Bandgap
- CuInS0.8Se1.2: 1.09 eV
- LaYbS3: 1.6 eV
- Cu0.59Ga0.575Ge0.42S2: 2.41 eV
- RbBiGeS4: 2.23 eV